| Material | Bandgap (eV) |
|---|---|
| CdCl₂ | 6.4 |
| ZnHg₃S₂Cl₄ | 2.65 |